Consider AgIn(WO4)2, which has a band gap of about 3.12 eV.

With a band gap of 0.82 eV, Ag8SnSe6 is a semiconductor.

Ag4Ge is metallic, so its band gap is 0 eV.

The conduction band of AgAlTe2 lies 2.27 eV above its valence band.